UO2 is characterized by a band gap of 2.1 eV. SrB4O7 is characterized by a band gap of 10.33 eV. With a band gap of approximately 3.61 eV, ScV0.4P0.6O4 is a wide-gap material. The band gap of Ti0.875V0.125O2 is 2.59 eV. Yb2O3 is characterized by a band gap of 4.9 eV. Another example is BaSnO3, with a band gap of about 3.1 eV.